[lab-measured] Co3P2O8 (P21/c, powder, farringtonite-type monoclinic, 300 K): onset of farringtonite-type to chopinite-type transition on compression; phases coexist to 10.3 GPa: value = 2.9 GPa
[lab-measured] SrCuO2 (Cmcm, 295 K): Pressure above which orthorhombic SrCuO2, compressed at room temperature, transforms to a superstructure of the tetragonal infinite-layer phase with split Cu-O chains (not retained at ambient conditions): value = 7 GPa
[lab-measured] BeTe (F-43m): Zero-pressure bulk modulus B0 = -V dP/dV of zinc-blende BeTe, from the measured fall in volume under pressure near 300 K: value = 66.8 GPa
[lab-measured] In2O3 (Ia-3, powder): Pressure above which laser-heated In2O3 goes from the Rh2O3(II)-type Pbcn phase to a denser primitive orthorhombic phase, 40 GPa. The new phase was identified in the authors' later paper as alpha-Gd2S3-type (Pnma). The starting material was cubic Ia-3: value = 40 GPa
[lab-measured] P (Cmce, A17 orthorhombic to A7 rhombohedral, 300 K): A17 to A7 solid-solid transition at 300 K: value = 5 GPa
[lab-measured] BaTiO3 (P4mm, perovskite, cubic to tetragonal, 0 K): cubic-tetragonal transition pressure extrapolated to Tc = 0 K: value = 6.5 GPa
[lab-measured] Cs2In2Cl6 (I4/m, charge-ordered distorted double perovskite, 300 K): onset of semiconductor-to-metal transition (complete at about 22 GPa): value = 14 GPa
[lab-measured] SiNi (P213, powder, 1153 K): Transition pressure of NiSi from the MnP-type Pnma phase (stable below) to the FeSi-type P213 phase (stable above), at 1153 K: value = 12.8 GPa
[lab-measured] TlBiS2 (R-3m, 295 K): Hydrostatic pressure above which rhombohedral TlBiS2 undergoes a first-order structural phase transition on compression at room temperature (approximate onset): value = 4 GPa
[lab-measured] Sr2IrO4 (I41/acd, tetragonal layered perovskite): disappearance of long-range magnetic order: value = 20 GPa
[lab-measured] CoSb3 (Im-3, 293 K): Approximate pressure at which, on compression at room temperature, the cubic Im-3 phase (with Sb already self-inserted into its cages) starts to transform to a trigonal R-3 phase: value = 40 GPa
[lab-measured] YVO4 (I41/amd, 295 K): Pressure at which zircon-type YVO4 transforms irreversibly to the scheelite-type structure on compression at room temperature: value = 7.5 GPa
[lab-measured] MnPSe3 (R-3): Applied pressure (compression positive) above which Raman peaks of MnPSe3, which shift to higher frequency on compression, merge and change in intensity, suggesting a structural distortion ahead of the spin crossover: value = 13 GPa
[lab-measured] Li2IrO3 (Fddd, orthorhombic Fddd to dimerized monoclinic P21/n, 50 K): Fddd to P21/n dimerization onset at 50 K: value = 1.5 GPa
[lab-measured] LaAg (Pm-3m): Pressure above which cubic CsCl-type LaAg is seen by X-ray diffraction to transform martensitically on compression, to a phase indexed as orthorhombic: value = 3.4 GPa
[lab-measured] YVO4 (I41/amd, powder, 295 K): Zero-pressure bulk modulus of YVO4 after the change to scheelite (I41/a), 138(8) GPa with B' = 4.5, against 130(3) GPa with B' = 4.4 for the zircon type (I41/amd) in the same experiment: value = 138 GPa